Band gap
- Cs₄MnSb₂Cl₁₂: 2.98 eV
- Cs2SnCl2.57Br3.43: 3.51 eV
- Cs₂HgSe₂: 2.9 eV
- CsTaGeS₅: 1.99 eV